PuC is a metal, with no bandgap.

Al4SiC4 is a semiconductor whose bandgap is 2.5 eV.

ErNi2B2C is a metallic conductor, and has no bandgap.

Cr2AlC is a metallic conductor, and has no bandgap.